It takes 3.6 eV to lift an electron across the band gap of SrTi(PO₄)₂. Ba₂CoWO₆ has a 2.46 eV band gap. With a band gap of 3.52 eV, Li₂Ti₆O₁₃ is a wide-gap material. The valence and conduction bands of EuC₄O₄ are separated by about 2.64 eV. The band gap of ZnMn₂O₄ (1.7 eV) is narrower than that of PrVO₄ (3.06 eV).